{"formula": "Ce (Fm-3m): Temperature of the structural transition between fcc gamma-Ce (stable below) and bcc delta-Ce (stable above) at ambient pressure", "source": "lab-measured", "value [K]": 999}
{"formula": "Na2IrO3 (C2/m): Approximate spin-glass freezing temperature at which Na2Ir1-xRuxO3 single crystals level off as the Ru fraction rises to x = 0.3 (4.5-5.5 K over x = 0.1-0.3), down from antiferromagnetic order at 15 K for x = 0", "source": "lab-measured", "value [K]": 4.5}
{"formula": "FeSe (P4/nmm, powder): Peritectoid temperature above which tetragonal P4/nmm FeSe decomposes into iron-deficient hexagonal NiAs-type Fe1-xSe and iron; the tetragonal phase is the stable one below it", "source": "lab-measured", "value [K]": 730}
{"formula": "Eu(ZnP)2 (P-3m1): Néel temperature (A-type antiferromagnetic order of the Eu moments) of unsubstituted EuZn2P2, the x = 0 end of EuZn2(P1-xAsx)2; the same table lists 19 K for EuZn2As2 (x = 1)", "source": "lab-measured", "value [K]": 23}